Reported measurements

FePt3 (Pm-3m): Average magnetic moment per atom, over Fe and Pt together, of ferromagnetic near-FePt3 alloy (73.7 at.% Pt) in the chemically disordered fcc structure (A1, Fm-3m) rather than the ordered L1_2 (Pm-3m) one. This is the moment itself, not a difference between the phases by measurement -> value 1.22 muB per atom (average over Fe and Pt)